With a bandgap of approximately 2.36 eV, BaTa2V2O11 is a semiconductor.

It takes 2.5 eV to lift an electron across the bandgap of Ba3GeTeS4.